| Crystal | Energy gap (eV) |
|---|---|
| Y4O4Se2.83 | 1.28 |
| Bi1.5Sb0.5YO4Cl | 2.1 |
| YZn | 0 |
| Y3Pt4Ge13 | 0 |